Measured properties

formula & method & unit cell \\
\hline
Ni4Mo (I4/m) & experiment & a = 5.72 Å, c = 3.564 Å, 11.66 Å³ per atom \\